BiYWO6 has a 2.71 eV bandgap. Bi2Te1.5S1.5 is a narrow-gap material whose bandgap is approximately 0.2 eV.